Table 4. Band-gap energy of some solids
Material	$E_g$ (eV)
Dy2O2Bi	0
TbMn2O5	1.4
Zn2Te3O8	3.75
Zn0.9Ga0.1N0.1O0.9	2.82
LiNb0.3Ta0.7O3	4.09
VMoO5	1.6
LaZnPO	1.5
TmCrO3	3.29
BaMoO4	4.43
CsHf0.5W1.5O6	3.5